Nickel monoarsenide (NiAs) has a band gap of 0 eV. It is a metal. Ni3Ga is a metallic conductor, and has no band gap. For LaMgNi4, the band gap is zero. Nickel bromide (NiBr2) is a wide-gap material. Its band gap is about 3.5 eV.